The band gap is 1.17 eV for Ba0.928Ca0.072Si2, 0 eV for CeSi₂, 0 eV for W₃Si and 0 eV for CeIrSi₃.